The band gap is 0 eV for La2C2I2, 0.73 eV for LaCd3P3, 0 eV for B2Ir3La, 0 eV for LaPd2As2, 3.15 eV for Sr0.93La0.07TiO3, 0 eV for LaNiAsO, 1.4 eV for La2Co2Se2O3, 0 eV for La(CoB)2, 0 eV for LaPd2Si2 and 0 eV for LaZn11.